Values from experiment

Task: give the experimental result for KNO3 (R3m, 123 K).
Answer: unit cell a = 5.433 Å, c = 8.825 Å, 15.04 Å³ per atom

Q: What unit cell has been measured for Na14Mn2O9 (P-3)?
A: a = 6.669 Å, c = 9.353 Å, 14.41 Å³ per atom.

Task: give the experimental result for Al48.0Ni36.7Cu15.2 (Pm-3m).
Answer: unit cell a = 2.902 Å

Q: What unit cell has been measured for Cs4Cd(BiCl6)2 (R-3m, nanostructure)?
A: a = 7.574 Å, c = 37.36 Å.

Q: What unit cell has been measured for Cr7C3 (Pnma)?
A: a = 4.526 Å, b = 7.01 Å, c = 12.142 Å, 9.63 Å³ per atom.

Task: give the experimental result for Na0.9K0.1MgF3 (Pnma, 293 K).
Answer: unit cell a = 5.497 Å, b = 7.713 Å, c = 5.409 Å

Task: give the experimental result for PbZr0.7Ti0.3O3 (R3c, ceramic, rhombohedral perovskite, hexagonal setting).
Answer: unit cell a = 5.794 Å, c = 14.306 Å

Q: What unit cell has been measured for Fe2P4PbO14 (P-1, 298 K)?
A: 12.16 Å³ per atom.

Q: What unit cell has been measured for LuAl8Fe4 (I4/mmm)?
A: a = 8.726 Å, c = 5.044 Å, 14.77 Å³ per atom.

Task: give the experimental result for H4C2BrN3 (P21/c, 291 K).
Answer: unit cell 12.22 Å³ per atom

Task: give the experimental result for BH3CNCl (P-1, 100 K).
Answer: unit cell 11.54 Å³ per atom

Task: give the experimental result for KAlSi2C6O5 (P21/c).
Answer: unit cell 15.70 Å³ per atom

Q: What unit cell has been measured for B2H4C6SeN2Cl6 (C2/c, 296 K)?
A: 16.10 Å³ per atom.

Task: give the experimental result for DyNiSn (Pnma, powder).
Answer: unit cell a = 7.112 Å, b = 4.439 Å, c = 7.656 Å

Task: give the experimental result for La(SbO3)3 (Cmcm, 293 K).
Answer: unit cell a = 6.551 Å, b = 8.894 Å, c = 11.827 Å

Task: give the experimental result for LuSF (R-3m).
Answer: unit cell a = 3.975 Å, c = 24.629 Å, 18.72 Å³ per atom